Consider SbI3(S8)3, which has a gap of 2.52 eV.

Bi2BrIO2 is a semiconductor. Its gap is 1.86 eV.

The gap of Rb2Au2I6 is about 1.11 eV.

C24H56BiI9N4 has a gap of around 1.58 eV.

Cu2I2Se6 possesses a gap of around 1.95 eV.

Take the gap of Pb0.9Cd0.1I2 to be around 2.4 eV.